For RhBi₂, the bandgap is zero.

The bandgap of BiGdO₃ (2.25 eV) is narrower than that of Cs₃Bi₂Br₉ (2.54 eV).

How wide is the bandgap in NaBi₃O₄Cl₂? It's approximately 3.04 eV.

For LaPdBi, the bandgap is around 0.05 eV.

The accepted value for the bandgap of Bi₇O₅F₁₁ is around 4.05 eV.

Going from Ca6Sb0.94Bi1.06N2 to K0.5Bi0.5TiO3, the bandgap rises from 1.1 eV to 3.01 eV.

$E_g$(Bi₂Fe₄O₉) = 2.1 eV.

What is the bandgap of Dy₂O₂Bi? It has none, as it is a metal.